| Crystal | Eg (eV) |
|---|---|
| GeSbBiTe4 | 0.2 |
| CuBiS2 | 1.65 |
| MgBi2O6 | 1.8 |
| caesium bismuth bromide (Cs3Bi2Br9) | 2.54 |
| bismuth tetratitanate | 3.24 |
| Bi(BO2)3 | 4.55 |
| RhBi2 | 0 |
| C24H56BiI9N4 | 1.58 |
| BaZnBi2 | 0 |
| tricesium bismuthide (Cs3Bi) | 0.5 |